Table 2. Gap of some solids
Material	$E_g$ (eV)
BaGe7P12	1.6
SrGeOS2	3.9
Cu1.97Zn0.98Ge0.09Si0.93Se4	2.04
Eu3Ag2Ge2Se8	2.0
Ag2GeTe3	0.25
Ge2SeS	1.28